Measured properties

In2FeS4 (Fd-3m): Linear (Vegard) increase of the cubic lattice constant per unit mole fraction of AgIn5S8 in FeIn2S4-AgIn5S8 spinel solid solutions, over the whole range from FeIn2S4 (10.612 Å) to AgIn5S8; positive means expansion. Ag enters with extra In for charge balance, one Ag and one In replacing two Fe | measured | value 0.215 Å per unit mole fraction of AgIn5S8